Measured properties

Researchers measured CaCu3Fe4O12 (Im-3) and found that its unit cell is a = 7.297 Å.

When MnCrO4 (Cmcm, 298 K) is measured, the unit cell is a = 5.588 Å, b = 8.457 Å, c = 6.521 Å, 12.84 Å³ per atom.